PdRhO2 has no band gap: it is a metal. PdTe is a metallic conductor, and has no band gap. With a band gap of approximately 2.77 eV, Rb2PdC2 is a semiconductor. Pd17Se15 has no band gap: it is a metal. UPdSn has no band gap: it is a metal. P3Pd7 is a metal, with no band gap. Pd2Se is a metallic conductor, and has no band gap. Pd3B has no band gap: it is a metal. The accepted value for the band gap of PdP2 is 0.65 eV. How wide is the band gap in PdS? It's 1.6 eV.